Measured properties

ZnS (F-43m, 300 K): Depth of the Cr2+ level (dilute Cr on a Zn site) below the conduction band edge of ZnS, as the optical ionisation threshold at 300 K; positive means below the edge | measured | value 20700 cm-1